The bandgap in zinc diiodide amounts to 4.75 eV. What is the bandgap of Zn2NCl? It is 3.21 eV. ZnAg is a metal, with no bandgap. It takes about 4.07 eV to lift an electron across the bandgap of Li2ZnGeS4. The conduction band of zinc gallium selenide lies 2.2 eV above its valence band. Zn3WN4 possesses a bandgap of around 4.0 eV.